In the laboratory, CsNiI3 (P63/mmc, 100 K) shows a unit cell of a = 7.947 Å, c = 6.657 Å, 36.41 Å³ per atom.
In the laboratory, C10H4F3NO2S (P21/c, 120 K) shows a unit cell of 11.35 Å³ per atom.
In the laboratory, Zr6FeBi2 (P-62m, powder, hexagonal Zr6CoAl2-type, 300 K) shows a unit cell of a = 7.863 Å, c = 3.717 Å.
In the laboratory, Ni2P2S6 (C2/m, monoclinic layered, 293 K) shows a unit cell of a = 5.816 Å, b = 10.074 Å, c = 6.621 Å.
In the laboratory, La4Sb3 (I-43d, powder) shows a unit cell of a = 9.649 Å.
According to lab measurements, C6H11O2N (Pca21, 293 K) has a unit cell of a = 9.879 Å, b = 8.41 Å, c = 8.25 Å, 8.57 Å³ per atom.
According to lab measurements, Th(NiP)2 (P4/nmm, powder) has a unit cell of a = 4.085 Å, c = 9.08 Å.
According to lab measurements, Bi2Rh3.5S2 (C2/m, monoclinic, 293 K) has a unit cell of a = 11.521 Å, b = 7.941 Å, c = 7.873 Å.
According to lab measurements, Ba2CaTl2(CuO4)2 (I4/mmm) has a unit cell of a = 3.855 Å, c = 29.318 Å.
In the laboratory, BaSrFe4O8 (P-31m) shows a unit cell of a = 5.412 Å, c = 8.068 Å, 14.62 Å³ per atom.
According to lab measurements, Li2Ca (P63/mmc) has a unit cell of a = 6.268 Å, c = 10.219 Å, 28.97 Å³ per atom.
In the laboratory, La6FeBr10 (P41, 293 K) shows a unit cell of a = 8.255 Å, c = 30.033 Å, 30.09 Å³ per atom.
According to lab measurements, C8H12MnN2O2S2 (P-1, 298 K) has a unit cell of 12.28 Å³ per atom.
According to lab measurements, Zr6BI12 (R-3) has a unit cell of a = 14.534 Å, c = 9.986 Å, 32.05 Å³ per atom.
In the laboratory, CaAl2Si3H6O13 (Cc) shows a unit cell of 11.45 Å³ per atom.
According to lab measurements, SbCl3F2 (I-4) has a unit cell of a = 12.816 Å, c = 7.581 Å, 25.94 Å³ per atom.
According to lab measurements, Mg3(PO4)2 (P21/c, powder, 298 K) has a unit cell of a = 5.079 Å.
According to lab measurements, (NH4)Mg(HSO4)(SO4)(H2O)2 (P-1, triclinic kröhnkite-type chain structure E1, ordered H, 100 K) has a unit cell of a = 7.063 Å, b = 7.707 Å, c = 8.337 Å.
According to lab measurements, NaVO2 (C2/m, powder, 20 K) has a unit cell of a = 5.222 Å, b = 2.975 Å, c = 5.649 Å.
In the laboratory, C2H (P21/c) shows a unit cell of 9.85 Å³ per atom.
According to lab measurements, HfCoSb (F-43m) has a unit cell of a = 6.04 Å.
According to lab measurements, P2PdC36Cl2F30 (P-1, 293 K) has a unit cell of 14.10 Å³ per atom.
In the laboratory, Yb2Se3 (Fddd, 298 K) shows a unit cell of a = 8.018 Å, b = 11.272 Å, c = 23.961 Å, 27.07 Å³ per atom.
In the laboratory, SnO2 (P42/mnm) shows a unit cell of a = 4.737 Å, c = 3.201 Å, 11.97 Å³ per atom.